CuGa0.95In0.05Se2 exhibits a band gap of 1.65 eV. Take the band gap of CaFeSeO (Pnma) to be 1.83 eV. For Hf0.3Ti0.7Se2, $E_g$ = 0.1 eV. Rhodium diselenide's band gap is about 0.6 eV. NaHfCuSe₃ and Ga₂GeSnSe₆ have band gaps of 1.3 and 1.98 eV, respectively. For PdSSe, $E_g$ = 0.65 eV. What is the band gap of Cs₂MgGe₃Se₈? It is 2.04 eV. BaFe₂Se₃ is known to have a band gap of 0.25 eV. For Pb₂V₂Se₂O₁₁, the band gap is 2.39 eV.